| Crystal | E_g (eV) |
|---|---|
| plutonium phosphide (PuP) | 0 |
| LiEuPSe4 | 2.0 |
| Li3InP2 | 1.99 |
| silicon phosphide | 1.71 |